## Ba3LiN (P63/mmc, powder): Ba-N bond length in the NBa6 octahedra of hexagonal Ba3BiN, the end member with all Li of LiBa3N replaced by Bi (x = 1)
Measured results
value: 267.7 pm

## Y2Si2O7 (C2/m): Lattice constant c of Y2Si2O7 in the zeta form (P21/m, two formula units per cell) instead of the C2/m beta form; the absolute value in the P21/m cell, not a difference
Measured results
value: 732.65 pm

## TiAl (P4/mmm, powder): Lattice constant a (the value itself, not a change) of Al-rich gamma-TiAl holding 0.8 at.% Ni (Ti42.9Al56.4Ni0.8), in the four-atom face-centred tetragonal cell, whose a is sqrt(2) times the primitive cell's; c/a is 1.0226 in that cell
Measured results
value: 398.66 pm

## Na3YCl6 (P21/c): Lattice constant a (hexagonal axes, Z = 3) of the low-temperature R-3 (stuffed LiSbF6-type) polymorph of Na3YCl6, formed from the monoclinic P21/c cryolite-type phase
Measured results
value: 697.3 pm

## RuN2 (Pnnm): Lattice constant c (Pnnm) at a pressure of 28 GPa, down from 270.7 pm at ambient pressure
Measured results
value: 261.6 pm

## CaF2 (Fm-3m): Mn-F bond length of an isolated, eightfold-coordinated Mn2+ ion on a Ca site in CaF2 (dilute doping), derived from the measured isotropic superhyperfine constant; the fluorine neighbours relax inward
Measured results
value: 226 pm

## RuN2 (Pnnm): Lattice constant b (Pnnm) at a pressure of 43 GPa, down from 488.8 pm at ambient pressure
Measured results
value: 473.8 pm